The accepted value for the band gap of PbBi0.4Sb1.6Te4 is 0.16 eV.

Bi₂Mo₃O₁₂ is characterized by a band gap of around 2.88 eV.